Laboratory data

composition, source, Sommerfeld coefficient [mJ/(mol K²)]
CeAl3 (P63/mmc), measured, 1620
"PtGe (Pnma, below 6 K, from the heat capacity, on a polycrystal)", measured, 1.39
"Zr5Pt3 (P63/mcm, from the heat capacity, on a polycrystal)", measured, 21.5
"Tl2Mo6Se6 (P63/m, with about 6% of the Tl missing, from 1.3 to 10 K, by relaxation calorimetry, on a single crystal)", measured, 0.91
"TiBe2 (Fd-3m, from the specific heat)", measured, 42
"SrPd2P2 (I4/mmm, by low-temperature heat capacity, on a single crystal)", measured, 6.13
"Rh (Fm-3m, from 1.8 to 4.2 K, from the heat capacity)", measured, 4.65
"RhGe (Pnma, below 6 K, from the heat capacity, on a polycrystal)", measured, 3.55